The band gap is 2.49 eV for BaHgGeSe4, 1.41 eV for Cu2.10Zn1.02Ge0.77Si0.20Se4, 0 eV for LuGe2, 3.4 eV for KLaGeS4, 3.33 eV for CsBa2GeS4Cl, 3.5 eV for Sr2MnGe2O7, 0 eV for CeCu2Ge2, 0 eV for Ge7Ir3, 2.1 eV for Tl4GeS4 and 1.28 eV for Ge2SeS.